The band gap of CsZnErSe3 is around 2.63 eV.

How wide is the band gap in ZnLa2Se4? It's 1.86 eV.

For IrZn2, the band gap is zero.

It takes about 1.9 eV to lift an electron across the band gap of CaZn2N2.